Reported measurements

formula, source, value [1e11 dyn/cm2]
"CsNiCl3 (P63/mmc, 295 K): Rise in stress along [0001] per unit tensile strain along [0001] with the basal plane held unstrained (stiffness C33, not Young's modulus), at 295 K; uncertainty 0.12", measured, 6.25